LaAuSb2 has no band gap: it is a metal.

Gold (Au) has no band gap: it is a metal.

Au5Sn is a metal, with no band gap.

EuAu5 has a band gap of 0 eV. It is a metal.

For V3Au, the band gap is zero.

For AuZn3, the band gap is zero.

How wide is the band gap in Ag3AuTe2? It's 0.58 eV.

Rubidium tetrachloroaurate(III) (RbAuCl4) exhibits a band gap of about 2.37 eV.

The accepted value for the band gap of CsAu(IO3)4 is about 2.6 eV.

For AuPb2, the band gap is zero.